Experimental results

In the laboratory, SmFeAsO (P4/nmm, powder, tetragonal ZrCuSiAs-type, 300 K) shows a unit cell of a = 3.937 Å, c = 8.491 Å.
According to lab measurements, FeSb3 (Im-3, film, 10 K) has a unit cell of a = 9.212 Å.
In the laboratory, NbAs2 (C2/m, powder) shows a unit cell of a = 9.356 Å, b = 3.382 Å, c = 7.797 Å.
In the laboratory, CeBS3 (Pna21, 300 K) shows a unit cell of a = 7.606 Å, b = 6.018 Å, c = 8.931 Å.
In the laboratory, LiNdS2 (Fm-3m) shows a unit cell of a = 5.628 Å.
In the laboratory, SrTiO3 (Pm-3m) shows a unit cell of a = 3.899 Å, 11.85 Å³ per atom.
According to lab measurements, CuSnF6 (P-1) has a unit cell of 13.44 Å³ per atom.
According to lab measurements, Bi2Pt (Pa-3) has a unit cell of a = 6.695 Å.
In the laboratory, PH5C2SN3O3 (P21/c, 120 K) shows a unit cell of 11.68 Å³ per atom.
In the laboratory, V3Sb (Pm-3n) shows a unit cell of a = 4.94 Å, 15.07 Å³ per atom.
In the laboratory, PbI2 (P3m1, 10-layer polytype) shows a unit cell of a = 4.557 Å.
According to lab measurements, FeSe0.9S0.1 (P4/nmm) has a unit cell of a = 3.763 Å, c = 5.503 Å.
According to lab measurements, Sr2Ni0.2Zn0.8TeO6 (C2/m) has a unit cell of b = 5.614 Å.
In the laboratory, YClO (P4/nmm) shows a unit cell of a = 3.903 Å, c = 6.597 Å, 16.75 Å³ per atom.
In the laboratory, Ca3Al2H6SO8F8 (C2/c) shows a unit cell of 10.66 Å³ per atom.
In the laboratory, Ru0.497Rh0.503 (P63/mmc) shows a unit cell of a = 2.706 Å, c = 4.304 Å.
In the laboratory, Ge2Sb2Te5 (P-3m1) shows a unit cell of a = 4.226 Å, c = 17.281 Å.
According to lab measurements, ZrSnF6 (P2/c, 295 K) has a unit cell of a = 6.612 Å, b = 5.25 Å.
According to lab measurements, Ce15B8N25 (R-3c) has a unit cell of a = 14.5 Å, c = 21.155 Å, 13.38 Å³ per atom.
In the laboratory, Rb2SnBr5.5I0.5 (Fm-3m) shows a unit cell of a = 10.77 Å.
In the laboratory, PuNi3 (R-3m) shows a unit cell of a = 5 Å, c = 24.35 Å, 14.64 Å³ per atom.
According to lab measurements, LaZnPO (P4/nmm) has a unit cell of a = 4.04 Å, c = 8.91 Å.
According to lab measurements, La2NCl3 (Ibam, powder) has a unit cell of c = 6.185 Å.
In the laboratory, NaClO2 (C2/c) shows a unit cell of b = 6.442 Å.
In the laboratory, MgRh (Pm-3m) shows a unit cell of a = 3.099 Å, 14.88 Å³ per atom.
According to lab measurements, YIrGe (Pnma) has a unit cell of a = 6.843 Å, b = 4.271 Å, c = 7.619 Å.
According to lab measurements, Cu2SnHgSe4 (I-42m) has a unit cell of a = 5.829 Å, c = 11.418 Å, 24.25 Å³ per atom.
According to lab measurements, C20H14N2 (P-1, 296 K) has a unit cell of a = 5.752 Å, b = 8.88 Å, c = 13.167 Å.
According to lab measurements, C22H12N2O2S (P-1, 173.1 K) has a unit cell of a = 7.175 Å, b = 10.612 Å, c = 10.682 Å.
According to lab measurements, H11C6Cl3O2 (P21/c, 203 K) has a unit cell of 11.18 Å³ per atom.
In the laboratory, Mg0.97Co0.03B2 (P6/mmm, 300 K) shows a unit cell of a = 3.084 Å, c = 3.522 Å.
According to lab measurements, V3Rh (Pm-3n) has a unit cell of a = 4.767 Å, 13.54 Å³ per atom.